{"formula": "SrPtPb (Pnma, 295 K)", "source": "measured", "unit cell": "c = 8.252 Å"}
{"formula": "Ba2Mn3Sb2O2 (I4/mmm)", "source": "measured", "unit cell": "a = 4.367 Å"}
{"formula": "HfSi2 (Cmcm)", "source": "measured", "unit cell": "a = 3.677 Å, b = 14.55 Å, c = 3.649 Å"}
{"formula": "Sr2HoRuO6 (P21/c)", "source": "measured", "unit cell": "13.62 Å³ per atom"}
{"formula": "H4C3O (C2/m, 100 K)", "source": "measured", "unit cell": "7.91 Å³ per atom"}
{"formula": "CrPb5O8 (P21/c, 295 K)", "source": "measured", "unit cell": "18.01 Å³ per atom"}
{"formula": "PbBi4Te7 (P-3m1, powder)", "source": "measured", "unit cell": "a = 4.42 Å"}
{"formula": "C22H2F10O2S3 (P-1, 150 K)", "source": "measured", "unit cell": "12.86 Å³ per atom"}
{"formula": "NiB (Cmcm)", "source": "measured", "unit cell": "a = 2.925 Å, b = 7.396 Å, c = 2.966 Å, 8.02 Å³ per atom"}
{"formula": "Mn6P4H2O17 (Cc)", "source": "measured", "unit cell": "11.39 Å³ per atom"}
{"formula": "RbEuO2 (R-3m)", "source": "measured", "unit cell": "a = 3.572 Å, c = 19.53 Å, 17.98 Å³ per atom"}
{"formula": "LiH7C4O2 (P21/c, 100 K)", "source": "measured", "unit cell": "9.15 Å³ per atom"}
{"formula": "Cr2F5 (C2/c)", "source": "measured", "unit cell": "12.85 Å³ per atom"}
{"formula": "Ba2YInSe5 (Cmc21, 153 K)", "source": "measured", "unit cell": "a = 4.252 Å, b = 18.74 Å, c = 13.271 Å, 29.37 Å³ per atom"}
{"formula": "PbI2 (P-3m1, trigonal)", "source": "measured", "unit cell": "a = 4.56 Å"}
{"formula": "CrB (Cmcm, powder)", "source": "measured", "unit cell": "a = 2.972 Å, b = 7.865 Å, c = 2.93 Å"}
{"formula": "Pu2Co (P-62m)", "source": "measured", "unit cell": "a = 7.803 Å, c = 3.606 Å"}
{"formula": "Nb3B3C (Cmcm)", "source": "measured", "unit cell": "a = 3.265 Å, b = 28.71 Å, c = 3.128 Å, 10.47 Å³ per atom"}
{"formula": "ZnFe2O4 (Fd-3m)", "source": "measured", "unit cell": "a = 8.416 Å, 10.64 Å³ per atom"}
{"formula": "TiBe2 (Fd-3m)", "source": "measured", "unit cell": "a = 6.453 Å"}
{"formula": "C5H9O6NS (C2, 293 K)", "source": "measured", "unit cell": "10.98 Å³ per atom"}
{"formula": "TiBr3 (R-3)", "source": "measured", "unit cell": "a = 6.478 Å, c = 18.632 Å, 28.21 Å³ per atom"}
{"formula": "V2O5 (C2/c, powder)", "source": "measured", "unit cell": "a = 11.964 Å, b = 4.699 Å, c = 5.325 Å"}
{"formula": "GaN0.9995O0.0005 (P63mc)", "source": "measured", "unit cell": "c = 5.185 Å"}
{"formula": "EuC2 (C2/c, powder, 298 K)", "source": "measured", "unit cell": "a = 7.005 Å, c = 7.587 Å"}
{"formula": "CeCuGa3 (I4mm, powder, BaNiSn3-type tetragonal, 10 K)", "source": "measured", "unit cell": "a = 4.232 Å, c = 10.428 Å"}
{"formula": "DyGa (Cmcm)", "source": "measured", "unit cell": "a = 4.3 Å, b = 10.989 Å, c = 4.067 Å, 24.02 Å³ per atom"}
{"formula": "PbWO4 (P21/c)", "source": "measured", "unit cell": "14.89 Å³ per atom"}
{"formula": "SnTe (Fm-3m, powder)", "source": "measured", "unit cell": "a = 6.305 Å"}
{"formula": "C8H6CrO4 (P-1, 137 K)", "source": "measured", "unit cell": "a = 6.401 Å, b = 6.767 Å, c = 11.064 Å"}
{"formula": "NdTa3O9 (P21/m)", "source": "measured", "unit cell": "12.79 Å³ per atom"}
{"formula": "GdAl3 (R-3m)", "source": "measured", "unit cell": "a = 6.231 Å, c = 21.173 Å"}